Energy gap
- RbPbCO3F: 4.1 eV
- RbSn2Br5: 3.08 eV
- Rb2Gd4Cu4S9: 1.94 eV
- Rb3Sb2Br9: 2.48 eV